LaNi2AsN is a metal (Eg = 0 eV).

LaNi12B6 is metallic, so its band gap is 0 eV.